Consider RbHgSbSe3, which has an energy gap of 1.75 eV. Cu2CdGeS1.6Se2.4 exhibits an energy gap of about 1.61 eV.